Some typical values of the band-gap energy are 0 eV for LaNiO3, 0 eV for Ge5La, 2.53 eV for LaFS0.81Se0.19, 0 eV for La3Pd5Si, 2.39 eV for La2CrO6, 0 eV for LaPt5, 3.85 eV for BaLa4Ti4O15, 0 eV for LaNiAl, 0.15 eV for La3Sb4Au3 and 3.65 eV for La2MoO6.